Rh2Te is a metal, with no energy gap. CuTe2I is a semiconductor whose energy gap is about 1.2 eV. With an energy gap of about 0.33 eV, Bi2Te2.1Se0.9 is a narrow-gap material. The energy gap of Sb2Se1.5Te1.5 is about 0.09 eV.